For Ba2Cr4GeSe10, E_g = 0.64 eV. How wide is the bandgap in YCuOSe? It's 2.58 eV.